Some typical values of the bandgap are 1.27 eV for Ga2SeTe2 and 0.65 eV for In4Se3.